Experimental results

In the laboratory, K9Y3Si12O32F2 (P-1, 298 K) shows a unit cell of 14.9 Å³ per atom.